Band gap
- NH4Be2BO3F2: 8.12 eV
- CeBe13: 0 eV
- TiBe2: 0 eV
- Ta3Be2: 0 eV
- Cd0.95Be0.05Te: 1.64 eV
- RhBe2: 0 eV
- BeSe: 4.2 eV
- Cd0.97Be0.03Te: 1.61 eV
- Be5Ir: 0 eV
- BeO: 10.6 eV